- LaTe (Fm-3m): unit cell (experimental) a = 6.45 Å
- PrCrO4 (I41/amd, powder): unit cell (experimental) a = 7.34 Å, c = 6.43 Å
- NdCuSn (P63mc): unit cell (experimental) a = 4.57 Å
- MnSeO3 (P21/c, 293 K): unit cell (experimental) 14.3 Å³ per atom
- Ba3V0.12Cr1.88O8 (R-3m, 200 K): unit cell (experimental) a = 5.73 Å, c = 21.37 Å
- C2H6O4NS2Cl (P21/c, 173 K): unit cell (experimental) 11.7 Å³ per atom
- Eu2Pt2Mg (Immm, powder): unit cell (experimental) a = 4.4 Å, b = 5.81 Å, c = 9.13 Å
- Zn4FeO5 (P63mc): unit cell (experimental) a = 3.27 Å, c = 5.22 Å
- CrGa (R-3m): unit cell (experimental) a = 12.62 Å, c = 7.79 Å, 13.8 Å³ per atom
- BeF2 (R-3m): unit cell (experimental) a = 13.13 Å, c = 14.43 Å, 19.9 Å³ per atom
- Cu3Sb0.95Sn0.05S4 (I-42m, 300 K): unit cell (experimental) a = 5.38 Å, c = 10.76 Å
- Al0.3Ga1.7O3 (R-3c): unit cell (experimental) a = 4.94 Å, c = 13.4 Å
- Nb12O29 (C2/m): unit cell (experimental) c = 15.69 Å
- KUVO6 (P21/c): unit cell (experimental) 15.6 Å³ per atom
- Na3NpH6O8 (P21/c, 100 K): unit cell (experimental) 10.6 Å³ per atom
- C36H52N2O6 (P-1, 123 K): unit cell (experimental) a = 5.24 Å, b = 10.72 Å, c = 15.51 Å
- CaHgPb (P63/mmc): unit cell (experimental) a = 4.91 Å, c = 7.37 Å, 25.6 Å³ per atom
- CeNi9Si4 (I4/mcm, tetragonal ordered variant of NaZn13 type): unit cell (experimental) a = 7.84 Å, c = 11.44 Å
- Cs3Sb2I9 (P-3m1): unit cell (experimental) a = 8.44 Å, c = 10.39 Å, 45.7 Å³ per atom
- NdRhIn2 (Cmcm, polycrystal): unit cell (experimental) c = 7.89 Å
- CsKNiC4N4 (P-1): unit cell (experimental) 22.0 Å³ per atom
- NdCo4Al (P6/mmm, 295 K): unit cell (experimental) a = 5.07 Å, c = 4.04 Å
- Nd3BWO9 (P63, powder, hexagonal distorted kagome, 300 K): unit cell (experimental) a = 8.7 Å, c = 5.5 Å
- NaH8C3PO6 (P21/c, 150 K): unit cell (experimental) 9.5 Å³ per atom
- C7S2N2F5 (C2/c, 180 K): unit cell (experimental) 13.7 Å³ per atom
- UPb (I41/amd): unit cell (experimental) a = 4.58 Å, c = 10.52 Å, 27.6 Å³ per atom
- C6H9O4N15 (P-1, 102 K): unit cell (experimental) 9.5 Å³ per atom
- TlInS2 (P63/mmc): unit cell (experimental) a = 3.81 Å, c = 14.91 Å, 23.4 Å³ per atom
- KGaSe2O6 (Pnma, 173 K): unit cell (experimental) a = 14.98 Å, b = 5.33 Å, c = 7.29 Å, 14.5 Å³ per atom
- C3H3Br (P-1, 190 K): unit cell (experimental) 12.1 Å³ per atom
- CsNiF3 (P63/mmc): unit cell (experimental) a = 6.24 Å, c = 5.22 Å, 17.6 Å³ per atom
- B5Pb2BrO9 (Pnn2): unit cell (experimental) a = 11.43 Å, b = 11.52 Å, c = 6.54 Å, 12.7 Å³ per atom